ScV0.4P0.6O4 has a 3.61 eV band gap. It takes 2.59 eV to lift an electron across the band gap of Ti0.875V0.125O2. The band gap of VS4 is approximately 1.0 eV. VC has a band gap of 0 eV. It is a metal. Another example is Cu2V2O7, with a band gap of 2.2 eV. V3Pt has no band gap: it is a metal. KV3O8 ($E_g$ = 1.91 eV) is a semiconductor. The valence and conduction bands of Ti0.995V0.005O2 are separated by approximately 3.21 eV. KV3Sb5 has no band gap: it is a metal. ErV2BiO8 has a band gap of 2.63 eV.